AgLaSiS₄ (P21/c)
Band gap: 3.33 eV

LaRh₂
Band gap: 0 eV

CsLaGeS₄
Band gap: 3.6 eV

LaZnPO
Band gap: 1.5 eV

AlLa₃
Band gap: 0 eV

LaCuSb₂
Band gap: 0 eV